CoBi₃ is a metallic conductor, and has no band gap. TlBiS₂ is a narrow-gap material. Its band gap is approximately 0.4 eV. Cs3Bi0.96Sb1.04Br9 is a semiconductor whose band gap is 2.47 eV. How wide is the band gap in AgBi(PSe₃)₂? It's around 1.4 eV. BiSCl has a 1.89 eV band gap. Bi₃Sr has a band gap of 0 eV. It is a metal.